MnGa₂S₄ is a wide-gap material whose bandgap is approximately 3.47 eV. URuGa is a metallic conductor, and has no bandgap. Li₃GaP₂ has a 2.18 eV bandgap. With a bandgap of approximately 2.18 eV, AgGaO₂ (β) is a semiconductor.